Experimental results

Researchers measured TiC0.75N0.25 (Fm-3m) and found that its unit cell is a = 4.306 Å.

Researchers measured Nd4MnSe6O (P63mc) and found that its unit cell is a = 9.555 Å, c = 6.952 Å, 22.90 Å³ per atom.

Researchers measured ScRh3 (Pm-3m) and found that its unit cell is a = 3.9 Å, 14.83 Å³ per atom.

When NpFe2 (Fd-3m) is measured, the unit cell is a = 7.144 Å, 15.19 Å³ per atom.

Researchers measured KMgSb (P4/nmm) and found that its unit cell is a = 4.812 Å, c = 8.202 Å, 31.65 Å³ per atom.

When RbO3 (P21/c, 248 K) is measured, the unit cell is b = 6.03 Å.

When Ba2Zn3P10O30 (P2/c) is measured, the unit cell is 13.71 Å³ per atom.

Researchers measured Ir0.86Cr0.14O2 (P42/mnm, 89 nm) and found that its unit cell is a = 4.482 Å, c = 3.118 Å.

When Li1.02MnO2 (Pmmn) is measured, the unit cell is a = 2.807 Å, b = 4.577 Å, c = 5.751 Å.

Researchers measured Ho2RhAl3 (P63/mmc) and found that its unit cell is a = 5.465 Å, c = 8.738 Å.

When LiNiVF6 (P42/mnm) is measured, the unit cell is c = 9.142 Å.

When H6C5S2O (P21/c, 100 K) is measured, the unit cell is 11.41 Å³ per atom.